The bandgap is 3.2 eV for CuCrO₂, 2.63 eV for BaCrO₄, 0 eV for CrAsRh and 0 eV for CrTa₃S₆.